Zn (P63/mmc) by measurement -> superconducting temperature 0.85 K
Re3B (Cmcm, by magnetisation measurements, on a polycrystal) by measurement -> superconducting temperature 5.1 K
PrPt2B2C (I4/mmm, roughly, by resistivity and magnetic susceptibility, on a single crystal) by measurement -> superconducting temperature 6 K
Al (Fm-3m) by measurement -> superconducting temperature 1.2 K
TaS2 (P63/mmc, by four-probe resistivity, on a single crystal) by measurement -> superconducting temperature 0.8 K
Mo3Ge (Pm-3n) by measurement -> superconducting temperature 1.43 K
YCI (C2/m, by magnetic susceptibility, on a polycrystal) by measurement -> superconducting temperature 10.15 K
CaGe3 (I4/mmm, on a sample synthesised at high pressure) by measurement -> superconducting temperature 6.8 K
ZrB12 (Fm-3m, by resistivity, magnetisation and heat capacity, on a single crystal) by measurement -> superconducting temperature 5.96 K
LaIr3 (R-3m, by magnetic susceptibility, on a polycrystal) by measurement -> superconducting temperature 2.5 K
CaIrSi3 (I4mm, from the specific heat's onset, on a multiphase polycrystal) by measurement -> superconducting temperature 3.6 K
UPd2Al3 (P6/mmm) by measurement -> superconducting temperature 2 K
HfOsP (P-62m, the upper end of a transition 1.1 K wide, by ac magnetic susceptibility, on a sintered polycrystal) by measurement -> superconducting temperature 6.1 K
Nb3Al (Pm-3n) by measurement -> superconducting temperature 18.8 K
YIn3 (Pm-3m, by heat capacity, on a single crystal) by measurement -> superconducting temperature 0.825 K
FeS (P4/nmm, by electrical resistivity, on a single crystal) by measurement -> superconducting temperature 4.6 K